compound & method & saturation moment per atom [μB] \\
\hline
Co0.7Mn0.3Fe2O4 (Fd-3m, 5 K) & experiment & 0.42 \\
GdNi1.2Co1.8 (R-3m, 2 K) & experiment & 1.3 \\
YFeNi4 (P6/mmm, 4 K) & experiment & 0.67 \\
Co1.4MnGa1.6 (F-43m, 5 K) & experiment & 0.15 \\
EuAuAs (P63/mmc, in the basal plane, 2 K) & experiment & 2.3 \\
EuLu2O4 (Pnma, powder, 1.8 K) & experiment & 1 \\
CrO2 (P42/mnm, film, rutile, 35 K) & experiment & 0.64 \\
Co2Mn1.1Al0.9 (Fm-3m, 4.2 K) & experiment & 1 \\
MnSbPt (F-43m, film, 33 nm, 2 K) & experiment & 1.3 \\
NiFeMnSn (F-43m, disordered quaternary Heusler) & experiment & 1 \\
Fe5SiB2 (I4/mcm, ceramic, tetragonal Cr5B3 type, 5 K) & experiment & 1.1 \\
Ni0.7Mn0.3Al (Pm-3m, 4 K) & experiment & 0.17 \\
Ni0.458Fe0.542 (Fm-3m, 2 K) & experiment & 1.7 \\
Fe3.3Sn (P63/mmc, 5 K) & experiment & 1.8 \\